Values from experiment

| composition | value [Å/kbar], measured |
|---|---|
| ZrSiO4 (I41/amd): Slope of the longer Zr-O bond length (nearly parallel to c) with hydrostatic pressure, linear fit over 0-48 kbar at room temperature (negative: the bond shortens from 2.268 Å; uncertainty 0.00004 Å/kbar) | -0.00016 |